Take the gap of Ba3In2O5Cu2S0.5Se1.5 to be 1.44 eV. For ErMo₆Se₈, the gap is zero.